formula	unit cell (experimental)
ZnAg2SnS4 (I-4, powder, 295 K)	a = 5.813 Å, c = 10.779 Å
MgRhSi (Pnma, powder, orthorhombic TiNiSi-type, Pnma setting)	a = 6.572 Å, b = 4.011 Å, c = 6.98 Å
Rb2CdCl4 (I4/mmm, 295 K)	a = 5.195 Å, c = 16.13 Å
C3H3N3OS3 (P21/c, 293 K)	a = 8.647 Å, b = 5.862 Å, c = 14.674 Å
CaUP2O8 (Pnma)	a = 13.926 Å, b = 6.958 Å, c = 6.136 Å, 12.39 Å³ per atom
NpPd3 (Pm-3m)	a = 4.095 Å
Pr2Si3Ni (P6/mmm)	a = 4.045 Å, c = 4.226 Å
FeH8C6S2N8O2 (C2/c, 120 K)	11.49 Å³ per atom